Take the band gap of Na3Sn2ClF6 to be about 3.88 eV.

Bi2YO4Cl's band gap is about 2.5 eV.

Cs2SnI5.28Cl0.72 is a semiconductor whose band gap is approximately 1.38 eV.

What is the band gap of mercuric chloride (HgCl2)? It is about 4.4 eV.